| Compound | Eg (eV) |
|---|---|
| PuAl2 | 0 |
| Al10V | 0 |
| Ce3Al11 | 0 |
| NaAl(MoO4)2 | 4.5 |
| CeAl2 | 0 |
| CdAlInS4 | 3.2 |
| CuAlBr2Cl2 | 4.39 |
| Al5C3N | 2.2 |
| AlH3 | 3.72 |
| NdAl4Ge2Au | 0 |